CeRh₃C is metallic, so its energy gap is 0 eV.

Ce₃Al₁₁ has an energy gap of 0 eV. It is a metal.

CeBe₁₃ is a metal ($E_g$ = 0 eV).

Ce₂Re₃Si₅ is a metal, with no energy gap.

CeClO has an energy gap of around 3.05 eV.

CeV₂BiO₈ has an energy gap of approximately 1.69 eV.

CeIr₂B₂ has an energy gap of 0 eV. It is a metal.

Cerous oxide (Ce₂O₃) possesses an energy gap of 2.4 eV.

CeNi₂Si₂ has no energy gap: it is a metal.

What is the energy gap of cerium vanadate? It is 1.8 eV.